Bandgap
- CsTaGeS5: 1.99 eV
- Eu2MnGe2S6O: 2.34 eV
- Sm4GaSbS9: 2.23 eV
- SnS1.62Se0.38: 1.79 eV
- Tl6SI4: 2.04 eV
- ZnS0.7O0.3: 3.1 eV
- Zn0.1Cd0.9Te0.1S0.9: 2.16 eV
- CsCuS6: 2.2 eV
- Na2SrSnS4: 3.12 eV
- K2Sn2S8: 2.16 eV